Experimental results

UFeS3 (Cmcm, 80 K) was studied experimentally, and its unit cell equals a = 3.791 Å, b = 11.575 Å, c = 8.689 Å, 19.06 Å³ per atom.
As measured, CaSi2O5 (C2/c, monoclinic titanite A2/a, A2/a setting) is found to have a unit cell of c = 6.342 Å.
KPrF4 (Fm-3m) was studied experimentally, and its unit cell equals a = 5.891 Å.
Li0.12Co0.88O (Fm-3m, disordered rock-salt, 300 K) was studied experimentally, and its unit cell equals a = 4.22 Å.
C4H5O2 (P-1, 213 K) was studied experimentally, and its unit cell equals 9.64 Å³ per atom.
CeGa (Cmcm) was studied experimentally, and its unit cell equals a = 4.473 Å, b = 11.339 Å, c = 4.201 Å.
As measured, Cs3Sb (Fm-3m, powder) is found to have a unit cell of a = 9.18 Å.
SnH10C6S2N4Cl6 (P21/c, 298 K) was studied experimentally, and its unit cell equals 14.96 Å³ per atom.
As measured, GdCuSeO (P4/nmm) is found to have a unit cell of a = 3.921 Å.
As measured, Al(HO)3 (P21/c, powder) is found to have a unit cell of b = 8.671 Å.
In4Ag9 (P-43m) was studied experimentally, and its unit cell equals a = 9.922 Å, 18.78 Å³ per atom.
TbH9C5N2O8 (C2, 293 K) was studied experimentally, and its unit cell equals 10.11 Å³ per atom.